For Ti3GaO, the energy gap is zero. What is the energy gap of Ti75Nb25? It has none, as it is a metal.